Table 1. Energy gap of some solids
Material	Eg (eV)
LaPb3	0
Pb2Ge(SeO3)4	4.1
Cs4PbCl6	4.37
PbBi2O6	1.92
lead magnoniobate (Pb3MgNb2O9)	3.41
Ag7PbP3S12	2.09